Table 4. Energy gap of some solids
Material	E_g (eV)
Ca₂Si₅N₈	4.96
Mg0.457Mn0.543SiN2	3.6
Sr(ZnN)₂	1.6
Th₃N₄	1.7